Ga4Pb4GeS12 has a band gap of approximately 2.35 eV. How wide is the band gap in PbTe? It's 0.31 eV. PbSeO3 is a wide-gap material. Its band gap is about 3.17 eV. Pb3Nb2O8 is known to have a band gap of around 2.72 eV. PbBiO2Cl ($E_g$ = 2.55 eV) is a semiconductor. The band gap in Sr0.25Pb1.75GeSe4 amounts to 1.45 eV.